Reported measurements

LuMn6Ge6 (P6/mmm, powder, for Mn, 2 K) by measurement -> ordered moment 2.1 μB
MnInPd2 (Fm-3m, by neutron diffraction, for Mn) by measurement -> ordered moment 4.3 μB
CuInCr4S8 (F-43m, powder, A-site ordered spinel (breathing pyrochlore), for Cr, 2 K) by measurement -> ordered moment 2.5 μB
Yb(MnGe)2 (I4/mmm, powder, for Mn, 10 K) by measurement -> ordered moment 3 μB